SrCaTa₂(NO₂)₂ exhibits a band gap of about 2.35 eV.

The band gap of CaPd₂Bi₂ is 0 eV, as it is metallic.

RbCaF₃ is an insulator with a band gap of 10.9 eV.

CaF₂ has a wider band gap (12.0 eV) than CaMnO₃ (1.55 eV).

The accepted value for the band gap of CaSe is approximately 3.85 eV.

Ca6Sb0.94Bi1.06N2's band gap is approximately 1.1 eV.

It takes 7.0 eV to lift an electron across the band gap of Ca₁₂Al₁₄O₃₃.

Ca₂PbO₄'s band gap is 2.94 eV.

Ca6As1.01Sb0.99N2 has a band gap of 1.5 eV.